Table 6. Band gap of some solids
Material	$E_g$ (eV)
Ca3Fe2Cl2O5	2.08
FeNi2Se4	0